The accepted value for the band gap of Cu3AsSe4 (I-42m) is approximately 0.88 eV. For Na0.2K0.8AsSe2, the band gap is 2.07 eV.